The gap is 2.47 eV for Cs3Bi0.4Sb1.6Br9, 4.02 eV for Ca2Sb2O7, 0.17 eV for InSb, 2.83 eV for Cs3Sb1.48Bi0.52Cl9, 2.49 eV for Cs3Bi1.34Sb0.66Br9 and 0 eV for BaSbPt.